Going from SrZnSiSe4 to ZnEuGeS4, the band gap rises from 1.93 eV to 2.26 eV.

It takes around 3.6 eV to lift an electron across the band gap of zinc hydroxyfluoride.

Sr2ZnCu2(SO)2 possesses a band gap of approximately 2.7 eV.